Ag2Nb4O11 is a wide-gap material. Its band gap is 3.1 eV.

For Ag2BiO3, the band gap is approximately 1.25 eV.